B4Rh4Tm is a metal (Eg = 0 eV). GdRh3C has a band gap of 0 eV. It is a metal. For Nb3Rh, the band gap is zero. La5Rh4 has no band gap: it is a metal. The band gap of Ta3Rh is 0 eV, as it is metallic. For URhGa, the band gap is zero.